Thallium bismuth sulfide exhibits a band gap of 0.4 eV. CsHfCuS3 is characterized by a band gap of about 1.7 eV. The band gap of Cu0.65Ga0.615Ge0.375S2 is around 2.36 eV. Take the band gap of erbium(III) sulfide (Er2S3) to be around 2.58 eV. Na2Zn2S3 has a band gap of 3.6 eV. Another example is Li2ZnGeS4, with a band gap of 4.07 eV.